The valence and conduction bands of ZnSnO₃ are separated by 3.5 eV.

Consider Cu1.95Zn1.00Ge0.37Si0.64Se4, which has a gap of 1.78 eV.

Consider PrZnAsO, which has a gap of 1.9 eV.

ZnIn₂S₄ (hexagonal) possesses a gap of approximately 2.29 eV.

For ZnCd₂Se₃, Eg = 1.99 eV.

Eg(Zn0.95Mg0.05O) = 3.26 eV.